EuAuIn has no band gap: it is a metal. The band gap in CsCdAuS2 amounts to 3.06 eV. CsAu(IO3)4 has a 2.6 eV band gap. RbPAuSe3 has a 1.95 eV band gap. CaLiAu is a metal, with no band gap. Consider Cs2Au2I6, which has a band gap of 1.31 eV. For rubidium tetrachloroaurate (RbAuCl4), E_g = 2.37 eV. UPt4Au is a metal (E_g = 0 eV). La2Au3Sn6 is metallic, so its band gap is 0 eV. CeAu2Si2 has no band gap: it is a metal.